Laboratory data

Ba3MgNb2O9 (P-3m1) by measurement -> highest zone-centre phonon 789 cm⁻¹
Bi2Te2Se (R-3m, 4 K) by measurement -> highest zone-centre phonon 155 cm⁻¹
Gd2CuO4 (I4/mmm, 300 K) by measurement -> highest zone-centre phonon 545 cm⁻¹
CsNiCl3 (P63/mmc, powder) by measurement -> highest zone-centre phonon 258 cm⁻¹